Values from experiment

formula & method & direction of the moments \\
\hline
NdZnPO (R-3m, at 0.3 K, by neutron diffraction, on a powder) & experiment & along c \\
FeF2 (P42/mnm) & experiment & along c \\
NdFeO3 (Pnma, of the Fe moments, below the spin reorientation, for Fe) & experiment & along the 7.76 Å axis \\
KRuO4 (I41/a) & experiment & along c \\